Values from experiment

SiC (P63mc, 4-layer polytype, film): height above the valence-band top of the deep boron level (D centre, ascribed to B on a C site or to B on a Si site with a C vacancy) in 4H-SiC, at trace boron content | experimental | value 0.49 eV
AlFe (Pm-3m): Migration enthalpy (barrier to motion, not formation energy) of thermal vacancies in Fe-rich B2 FeAl (Fe55Al45), +/- 0.2 eV, from the rate at which the vacancy concentration equilibrates | experimental | value 1.5 eV
Li9S3N (Pm-3m, powder): Activation energy of Li-ion conduction in nominally stoichiometric Li9S3N (Arrhenius fit of impedance data), which the authors set beside the barrier for Li-vacancy migration; a transport barrier, not a vacancy formation energy | experimental | value 0.52 eV
AlFe (Pm-3m): Approximate effective formation enthalpy of thermal vacancies, mainly on the Fe sublattice, in B2 FeAl with 36 to 50 at.% Al, in the lower-temperature part of the B2 field; positive is the energy cost of making a vacancy. From the total vacancy fraction, which may include vacancy complexes | experimental | value 1 eV